| Compound | E_g (eV) |
|---|---|
| Ta₃Al | 0 |
| RbTb₂CuSe₄ | 1.62 |
| Tb₂O₃ | 3.8 |
| Tb₄Ti(SeO)₄ | 0.33 |